Values from experiment

Experiment gives Sc6AgTe2 (Pnma) a unit cell of a = 20.09 Å, b = 3.91 Å, c = 10.69 Å, 23.3 Å³ per atom. Experiment gives TcO2 (P21/c, powder) a unit cell of a = 5.69 Å, b = 4.75 Å, c = 5.52 Å. Experiment gives Ti0.25Cr0.25Zr0.25Nb0.25C (Fm-3m, ceramic, rock salt (FCC) solid solution) a unit cell of a = 4.45 Å. Experiments find that GeS (Pnma) has a unit cell of a = 10.42 Å, b = 3.64 Å, c = 4.29 Å, 20.3 Å³ per atom. Experiments find that Na4PuO5 (I4/m, 295 K) has a unit cell of a = 7.52 Å, c = 4.62 Å. Experiment gives Ga3Pd5 (Pbam) a unit cell of a = 5.42 Å, b = 10.51 Å, c = 4.03 Å, 14.3 Å³ per atom. Experiments find that Zn0.84Cu0.16Te (F-43m, film) has a unit cell of a = 6.09 Å. Experiment gives H14C5N3Cl (P21/c, 143 K) a unit cell of 9.0 Å³ per atom. Experiment gives GdAg2 (I4/mmm) a unit cell of a = 3.74 Å, c = 9.35 Å, 21.8 Å³ per atom. Experiments find that Cs2NaEuCl6 (Fm-3m, powder) has a unit cell of a = 10.81 Å. Experiments find that Ca3SiCl2O4 (P21/c) has a unit cell of 17.1 Å³ per atom. Experiments find that CsAg2BiS3 (P21/c) has a unit cell of 26.3 Å³ per atom. Experiment gives ScH15C6N3Cl3 (P21/m, 150 K) a unit cell of 11.4 Å³ per atom. Experiments find that CaAlSiHO5 (P212121) has a unit cell of a = 5.68 Å, b = 7.05 Å, c = 8.54 Å, 9.5 Å³ per atom. Experiment gives Ga4GePb4S12 (P-421c, 293 K) a unit cell of a = 12.67 Å, c = 6.13 Å, 23.4 Å³ per atom. Experiment gives C2H2BN10 (P-1, 193 K) a unit cell of 12.1 Å³ per atom. Experiment gives C2H3O (P-1, 296 K) a unit cell of 8.7 Å³ per atom. Experiment gives HoGaNi (Pnma) a unit cell of a = 6.81 Å, b = 4.28 Å, c = 7.32 Å, 17.8 Å³ per atom. Experiments find that K2Ni3S4 (Fddd) has a unit cell of a = 5.72 Å, b = 10.04 Å, c = 26.06 Å. Experiments find that Ti(CoO2)2 (Fd-3m, 1.6 K) has a unit cell of a = 8.44 Å. Experiments find that C5H6N3Cl (P21/c, 296 K) has a unit cell of 11.0 Å³ per atom. Experiments find that ErNiGe2 (Immm, 295 K) has a unit cell of a = 4.11 Å, b = 8.43 Å, c = 15.74 Å. Experiments find that ScFeTiO5 (Cmcm) has a unit cell of a = 3.78 Å, b = 9.98 Å. Experiment gives Li2IrO3 (Cccm, orthorhombic H<1> harmonic honeycomb (gamma-type)) a unit cell of a = 5.91 Å, b = 8.45 Å, c = 17.84 Å. Experiments find that Rb2LiNdB2O6 (Pbcm, 296 K) has a unit cell of a = 7.11 Å, b = 9.69 Å, c = 10.13 Å, 14.6 Å³ per atom. Experiment gives Cu2GeSe3 (Imm2) a unit cell of a = 3.96 Å, b = 11.86 Å. Experiment gives Bi2Ga4O9 (Pbam) a unit cell of a = 7.93 Å, b = 8.3 Å, c = 5.9 Å. Experiments find that U2Fe2Sn (P4/mbm) has a unit cell of a = 7.3 Å, c = 3.45 Å, 18.3 Å³ per atom. Experiments find that Dy9Sb5O5 (P4/n, 296 K) has a unit cell of a = 9.84 Å, c = 8.8 Å, 22.4 Å³ per atom. Experiments find that Rb2V2CuP2O12 (P21/c, 100 K) has a unit cell of 14.1 Å³ per atom. Experiment gives Bi2Te3 (R-3m, rhombohedral tetradymite) a unit cell of a = 4.38 Å, c = 30.49 Å. Experiments find that Mn9Sb8Cl10O16 (P21, 293 K) has a unit cell of 17.9 Å³ per atom.